Er2Fe3Si5
Bandgap: 0 eV

Cu2SrSiS4
Bandgap: 3.04 eV

RuSi0.5Ge0.5
Bandgap: 0.2 eV

Ce3Cl(SiS4)2
Bandgap: 2.77 eV